Table 5. Band gap of some solids
Material	E_g (eV)
CuScO₂	3.5
EuCu₃Fe₄O₁₂	0.12
Cu₃Au	0
ScCuCa0.03O2	3.9
K₂Cu₂GeS₄	2.3
Rb₄CuSb₂Cl₁₂	0.9